Values from experiment

Ta2NiO6 (P42/mnm): Approximate Fe fraction x in FexNi1-xTa2O6 (Fe replacing Ni) at the higher of two reported magnetic bicritical points, where two competing magnetic structures coexist at low temperature by measurement -> value 0.6 Fe fraction x on the Ni site